GeTa₃ has a band gap of 0 eV. It is a metal. The band gap of ZnGeAs₂ (1.15 eV) is narrower than that of Tl₂HgGeSe₄ (1.28 eV). The conduction band of SrCdGeSe₄ lies around 1.9 eV above its valence band.